Measured properties

Researchers measured CdO (Fm-3m, film, optical transmission) and found that its optical gap is 2.48 eV.
Researchers measured Sn0.875Mn0.125O2 (P42/mnm, doped, rutile (cassiterite), optical absorption, 300 K) and found that its optical gap is 3.55 eV.
Researchers measured Sn0.94Zr0.06O2 (P42/mnm, film, optical transmission) and found that its optical gap is 3.68 eV.
When Ba2B5O9Cl (Pnn2, powder, UV-vis-NIR diffuse reflectance, 300 K) is measured, the optical gap is 6.56 eV.
When Cs2PtCl6 (Fm-3m, powder) is measured, the optical gap is 2.16 eV.
Researchers measured ZnCd5O6 (Fm-3m, optical absorption) and found that its optical gap is 2.88 eV.
When KAg3Se2 (C2/m, roughly, an indirect gap, at an unstated temperature, by UV–vis spectroscopy) is measured, the optical gap is 1.0 eV.
Researchers measured NbCu3Se4 (P-43m, from a Tauc plot for direct transitions, at an unstated temperature, by diffuse reflectance, on a powder) and found that its optical gap is 2.17 eV.
Researchers measured WS1.54Se0.48 (P-6m2, 1 layer, optical absorption edge) and found that its optical gap is 1.79 eV.
When LiNb0.999V0.001O3 (R3c, doped, UV-Vis absorption) is measured, the optical gap is 3.92 eV.
Researchers measured Sr2MgMoO6 (P-1, at room temperature, from the onset of optical absorption) and found that its optical gap is 2.7 eV.
Researchers measured SnS0.4Se1.6 (P-3m1, piezoreflectance, 300 K) and found that its optical gap is 1.41 eV.
When MoSe2 (R3m, 3-layer polytype, nanostructure, 2 layers, photoluminescence) is measured, the optical gap is 1.51 eV.
When CrSBr (Pmmn, film, 1 layer, micro-photoluminescence, 4 K) is measured, the optical gap is 1.33 eV.
Researchers measured Li2TeS3 (P21/c, at an unstated temperature, from the optical absorption spectrum) and found that its optical gap is 1.95 eV.
Researchers measured Sr0.975Nd0.025I2 (Pbca, free-exciton peak in synchrotron photoluminescence excitation spectrum, 8 K) and found that its optical gap is 5.52 eV.
When SbSeI (Pnma, from a Tauc plot for direct transitions, at an unstated temperature, by diffuse reflectance, on a powder) is measured, the optical gap is 1.7 eV.
When Mn2V2O7 (C2/m, at an unstated temperature, by UV-vis spectroscopy, on a film) is measured, the optical gap is 1.72 eV.
Researchers measured Rb2TeBr6 (Fm-3m, diffuse reflectance, 300 K) and found that its optical gap is 2.0 eV.
Researchers measured ZnV2O6 (C2, from a Tauc plot for an indirect gap, at an unstated temperature, by diffuse reflectance, on a powder) and found that its optical gap is 2.09 eV.
When ZrO2 (P21/c, powder, monoclinic, diffuse-reflectance UV/visible spectroscopy) is measured, the optical gap is 5.0 eV.
When MoSe1.8Te0.2 (P63/mmc, 1 layer, photoluminescence peak) is measured, the optical gap is 1.49 eV.
Researchers measured TlTaS3 (Pnma, at an unstated temperature) and found that its optical gap is 0.78 eV.
When InSe (P-6m2, film, 2 layers, photoluminescence, 300 K) is measured, the optical gap is 1.9 eV.
When Bi2O3 (P21/c, at an unstated temperature, by diffuse reflectance, on a powder of microrods) is measured, the optical gap is 2.79 eV.
When LaF3 (P-3c1, synchrotron VUV absorption edge, 295 K) is measured, the optical gap is 10.1 eV.
When Y2SiO5 (C2/c, lowest exciton peak in synchrotron excitation spectrum of intrinsic luminescence, 8 K) is measured, the optical gap is 6.69 eV.
Researchers measured HoNbO4 (C2/c, from a fit with excitons, not a Tauc plot, at room temperature, by diffuse reflectance, on a powder) and found that its optical gap is 4.93 eV.
When LaOBiS2 (P4/nmm, from a Tauc plot that assumes a direct transition, at an unstated temperature, by diffuse reflectance, on a powder) is measured, the optical gap is 1.0 eV.
Researchers measured Cu2O (Pn-3m, film, cuprite, UV-Vis diffuse reflectance) and found that its optical gap is 2.08 eV.
When W0.985Ga0.015S1.99 (P63/mmc, nanostructure, 1 layer, photoluminescence) is measured, the optical gap is 1.98 eV.